Y4O4Se2.83 is characterized by a band gap of 1.28 eV.

SnI₂(O₃F)₂ is characterized by a band gap of 4.08 eV.